Gap
- C24H56BiI9N4: 1.58 eV
- TmV2BiO8: 2.61 eV
- Bi2Ti4O11: 3.24 eV
- Hg4BiSe2Cl5: 2.53 eV